Bi4Cl3IO4 is a semiconductor whose band gap is about 2.24 eV. Cs2SnI3.18Br2.82 is a semiconductor. Its band gap is 1.52 eV. Bi4Br3IO4 has a band gap of 2.02 eV. The accepted value for the band gap of Rb2Au2I6 is 1.11 eV.